compound & method & unit cell \\
\hline
NaPO3 (P21/c) & experiment & 13.0 Å³ per atom \\
Hg3Se2Cl2 (I213) & experiment & a = 9.06 Å \\
GdPtMg (P-62m, powder) & experiment & a = 7.38 Å, c = 4.08 Å \\
AlBH3C5NCl8 (P21/c, 150 K) & experiment & 19.0 Å³ per atom \\
Tb2Ti2S2O5 (I4/mmm) & experiment & a = 3.79 Å, c = 22.86 Å, 14.9 Å³ per atom \\
CuP2 (P21/c) & experiment & a = 5.8 Å, b = 4.81 Å, c = 7.53 Å \\
LaMnGe (P4/nmm) & experiment & c = 7.42 Å \\
NaIn (Fd-3m) & experiment & a = 7.33 Å, 24.6 Å³ per atom \\
Dy5Ga3 (I4/mcm) & experiment & a = 7.63 Å, c = 14.04 Å, 25.6 Å³ per atom \\
UGeSe (I4/mmm) & experiment & a = 3.93 Å, c = 16.97 Å, 21.9 Å³ per atom \\
V2Co3O8 (Cmce) & experiment & a = 6.03 Å, b = 11.5 Å, c = 8.3 Å, 11.1 Å³ per atom \\
CsTbS2 (P63/mmc) & experiment & c = 15.99 Å \\
LaCd3P3 (P63/mmc, powder, hexagonal ScAl3C3-type) & experiment & a = 4.3 Å, c = 21.1 Å \\
Ni3Sb (Pmmn) & experiment & a = 4.3 Å, b = 5.35 Å, c = 4.53 Å, 13.0 Å³ per atom \\
NaCrO2 (R-3m, powder, O3-type layered, hexagonal setting, 300 K) & experiment & a = 2.97 Å, c = 15.97 Å \\
Ca4As2O (I4/mmm) & experiment & a = 4.54 Å \\